## CuH5C5IBrN2 (P21/c, 180 K)
Experimental results
unit cell: 13.3 Å³ per atom

## La3Co3O8 (P21, powder, oxygen-deficient ordered perovskite, monoclinic)
Experimental results
unit cell: a = 5.56 Å, b = 5.42 Å, c = 11.77 Å

## EuCuSb (P63/mmc)
Experimental results
unit cell: c = 8.53 Å

## Sr3GaN3 (P63/m, 235 K)
Experimental results
unit cell: a = 7.58 Å, c = 5.41 Å

## HfNCl (R-3m, powder)
Experimental results
unit cell: c = 27.7 Å

## YbClO (R-3m, powder)
Experimental results
unit cell: a = 3.73 Å, c = 27.84 Å

## Cd3As2 (I41/acd, centered tetragonal)
Experimental results
unit cell: a = 12.65 Å, c = 25.46 Å

## H10C5Cl2O2 (Cc, 140 K)
Experimental results
unit cell: 10.1 Å³ per atom

## Na4PuH7O9 (P-1, 100 K)
Experimental results
unit cell: 11.0 Å³ per atom

## BH6C6ClO2 (P21/c, 133 K)
Experimental results
unit cell: 11.9 Å³ per atom

## CeCoAsO (P4/nmm)
Experimental results
unit cell: a = 4.01 Å, c = 8.36 Å

## C8H20F6N4O6PRh2 (P-1, 118 K)
Experimental results
unit cell: 9.8 Å³ per atom

## C7H12Cl2O (P-1, 180 K)
Experimental results
unit cell: 10.6 Å³ per atom

## CuRh2S4 (Fd-3m, ceramic, cubic spinel)
Experimental results
unit cell: a = 9.79 Å

## Ni2Mn1.8In0.2 (P4/mmm, tetragonal L1_0, 300 K)
Experimental results
unit cell: a = 3.83 Å, c = 3.5 Å

## Cu2.05Mn0.98Sn0.99Se4 (I-42m)
Experimental results
unit cell: a = 5.77 Å, c = 11.38 Å

## KSr4B3O9 (Ama2, 295 K)
Experimental results
unit cell: a = 11.04 Å, b = 11.99 Å, c = 6.88 Å, 13.4 Å³ per atom

## LaIrIn5 (P4/mmm)
Experimental results
unit cell: a = 4.69 Å

## KNaEuTaO5 (P4/nmm, 294 K)
Experimental results
unit cell: a = 5.69 Å, c = 8.23 Å, 14.8 Å³ per atom

## PdRhO2 (R-3m, powder, 295 K)
Experimental results
unit cell: a = 3.02 Å, c = 18.1 Å

## Ti2GaN (P63/mmc)
Experimental results
unit cell: c = 13.3 Å

## SrCuSe2O6 (C2/c)
Experimental results
unit cell: 15.3 Å³ per atom

## C14H18N4O4S2 (P-1, 129 K)
Experimental results
unit cell: a = 6.24 Å, b = 7.87 Å, c = 9.62 Å

## C4H2N2O4 (P21/c, 293 K)
Experimental results
unit cell: a = 5.16 Å